The gap is 1.2 eV for Sb₂Se₃, 1.79 eV for SnS1.62Se0.38, 2.5 eV for MnGa₂Se₄ and 1.27 eV for Ga₂SeTe₂.